The band gap is 3.7 eV for ZnCaOS, 2.5 eV for Cu2OSeO3, 4.0 eV for Li4WO5, 4.93 eV for gadolinium orthoniobate (GdNbO4), 1.31 eV for manganese metavanadate, 2.96 eV for V2Zn3O8, 3.8 eV for Sr2Ni0.6Zn0.4TeO6, 3.8 eV for lanthanum dititanate, 5.59 eV for Ba3Y4O9 and 5.5 eV for lutetia.